Laboratory data

Researchers measured CaMg(CO3)2 (R-3, powder, dolomite, hexagonal setting, 300 K) and found that its unit cell is c = 16.005 Å.
When Zr0.9Cd0.1O2 (P42/nmc, nanostructure, 295 K) is measured, the unit cell is a = 3.602 Å, c = 5.206 Å.
Researchers measured YCo4Ga (P6/mmm, 295 K) and found that its unit cell is a = 4.999 Å, c = 4.016 Å.
When Al5Co2 (P63/mmc) is measured, the unit cell is a = 7.656 Å, c = 7.539 Å, 13.67 Å³ per atom.
When SrAuBi (P63mc, 110 K) is measured, the unit cell is a = 4.782 Å, c = 8.64 Å.
When MnSiFe2 (Fm-3m) is measured, the unit cell is a = 5.671 Å.
Researchers measured BaCo2Ru4O11 (P63/mmc, powder, hexagonal R-type ferrite structure, 300 K) and found that its unit cell is a = 5.841 Å, c = 13.488 Å.
When C7H8 (P-1, 173 K) is measured, the unit cell is 8.60 Å³ per atom.
Researchers measured Sn5Ir6B2 (P-62m) and found that its unit cell is a = 6.59 Å, c = 5.592 Å.
Researchers measured Li0.78CoO2 (R-3m) and found that its unit cell is a = 2.815 Å, c = 14.161 Å.
Researchers measured MnGaGe (P4/nmm) and found that its unit cell is a = 3.966 Å, c = 5.885 Å.
Researchers measured Ti0.048Mo0.946C0.006 (Im-3m) and found that its unit cell is a = 3.148 Å.
When Tl2ZnI4 (P21) is measured, the unit cell is 38.66 Å³ per atom.
Researchers measured SrCaB5H2ClO10 (P1) and found that its unit cell is 10.34 Å³ per atom.
When InH9C3 (P42/n, 100 K) is measured, the unit cell is a = 13.045 Å, c = 6.278 Å, 10.27 Å³ per atom.
When P2Pt (Pa-3) is measured, the unit cell is a = 5.694 Å, 15.38 Å³ per atom.